TaNi2Al is a metal, with no gap.

Cu0.9Ni0.1 is a metal, with no gap.

Ni3CuN is a metal, with no gap.

Nickel antimonide sulfide (NiSbS) is a metal ($E_g$ = 0 eV).